Going from PrFeO₃ to cadmium metastannate, the bandgap rises from 1.99 eV to 3.0 eV.

Uranyl oxide (UO₃) has a bandgap of about 2.3 eV.

It takes 0.65 eV to lift an electron across the bandgap of Pu₂TeO₂.